For CaMnGe2O6, $E_g$ = 3.44 eV.

BiB2O4F and NH4H2PO4 have bandgaps of 4.43 and 6.8 eV, respectively.

Another example is Dy2O3, with a bandgap of 5.0 eV.